| Material | Eg (eV) |
|---|---|
| tricalcium dinitride (Ca₃N₂) | 1.55 |
| trihafnium tetranitride (Hf₃N₄) | 1.8 |
| FeC₂(SN)₂ | 3.2 |
| BaMg₃SiN₄ | 4.0 |
| Zn0.51Ga0.49N0.49O0.51 | 2.65 |
| BaSi₂O₂N₂ | 6.6 |
| Ga0.999Eu0.001N | 3.39 |
| aluminium nitride | 6.2 |
| trititanium tetranitride | 0.93 |
| magnesium silicon nitride (MgSiN₂) | 5.6 |